Table 2. Band gap of some solids
Material	$E_g$ (eV)
SrPd2Ge2	0
La4Ge3S6O6	3.67